Measured properties

Experiment gives Pr2B2MoO9 (P-1, 291 K) a unit cell of 12.74 Å³ per atom. Experiments find that VOCl (Pmmn, powder, orthorhombic Pmmn, paramagnetic, 150 K) has a unit cell of a = 3.77 Å, b = 3.297 Å, c = 7.907 Å. Experiment gives Cs2SrBi2P4O15 (P21/c, 296 K) a unit cell of 15.57 Å³ per atom. Experiment gives C8H12N8O5 (P-1, 265 K) a unit cell of 9.00 Å³ per atom. Experiments find that K2P3H7O9 (P-1) has a unit cell of 12.63 Å³ per atom. Experiment gives ScPd3 (Pm-3m) a unit cell of a = 3.969 Å, 15.63 Å³ per atom. Experiments find that Rb2CrH12S2O14 (P21/c, 100 K) has a unit cell of 11.11 Å³ per atom. Experiment gives Cu2H9C6I2N2 (P-1, 200 K) a unit cell of 12.21 Å³ per atom.